Experiment gives MnAsRh (P-62m) a bulk modulus of 117.2 GPa.